Experimental results

formula & method & value [A^3/atom] \\
\hline
Sb (Im-3m, 295 K): Volume per atom of body-centred cubic antimony (Sb-III) compressed to 30 GPa at room temperature, from the experimental equation of state & experiment & 20.31 \\